Ba8Si46 is a metal ($E_g$ = 0 eV).

BaTeH2(OF2)2 is an insulator. Its band gap is approximately 5.9 eV.